Experimental results

By experiment, one obtains for Ba3NaRu2O9 (P63/mmc, 293 K) a unit cell of a = 5.873 Å, c = 14.468 Å, 14.40 Å³ per atom.